The bandgap is 2.13 eV for Hg3AsSe4I, 0 eV for niobium monoarsenide (NbAs), 0.23 eV for BaZn2As2, 2.0 eV for silver orthothioarsenite, 0.93 eV for trizinc diarsenide (Zn3As2) and 0.35 eV for cobalt diarsenide (CoAs2).